For La₂MoO₆, the band gap is 3.65 eV.

What is the band gap of PrMo₆Se₈? It has none, as it is a metal.

The conduction band of LaFe0.5Mo0.5O3 lies 2.03 eV above its valence band.

Mo₆Se₈ has a band gap of 0 eV. It is a metal.